Band gap
- Y0.667Cu3Ti4O12: 1.8 eV
- EuCuAs: 0 eV